The energy gap is 0.85 eV for gadolinium sesquichloride, 2.98 eV for Cs4MnSb2Cl12, 3.62 eV for RbPb2Cl2Br3, 4.75 eV for cesium cadmium chloride (CsCdCl3), 1.86 eV for Bi2ClIO2 and 0 eV for Nb2CCl2.